BaHf0.176Zr0.824S3 has a 1.88 eV gap.

The gap of Mo6S3Br6 is approximately 1.64 eV.

The accepted value for the gap of TlSbS2 is 1.56 eV.

CrSbS3 possesses a gap of 0.9 eV.

Tl2Sn2S5 is characterized by a gap of 1.17 eV.

For SnIn4S8, the gap is 2.0 eV.